Ca2CuO2Cl2 is a semiconductor with a forbidden gap of about 2.04 eV.

Consider Ti0.995Cu0.005O2, which has a forbidden gap of approximately 3.17 eV.

Au3Cu has a forbidden gap of 0 eV. It is a metal.

E_g(La5Ti2CuS5O7) = 1.9 eV.